| Compound | E_g (eV) |
|---|---|
| Lu0.5Nd0.5VO4 | 3.65 |
| Lu2S3 | 3.18 |
| LuI3 | 4.2 |
| LuRhO3 | 2.2 |
| LuAl3 | 0 |
| Lu0.5Tb0.5VO4 | 3.0 |